AgPbBiTe3 is a narrow-gap material whose band gap is about 0.28 eV.

$E_g$(AgSbO3 (ilmenite)) = 2.4 eV.

CdAg is a metal, with no band gap.

Ag2F is metallic, so its band gap is 0 eV.

The band gap of Ag4Ge is 0 eV, as it is metallic.

The conduction band of Ag0.65Bi0.45I2 lies 1.5 eV above its valence band.

$E_g$(Cs2AgTlCl6) = 1.96 eV.

The valence and conduction bands of Cs2BiAgBr6 are separated by 2.19 eV.

The accepted value for the band gap of KAg3Se2 is 1.0 eV.

Take the band gap of Cu0.8Ag0.2In5S8 to be 1.34 eV.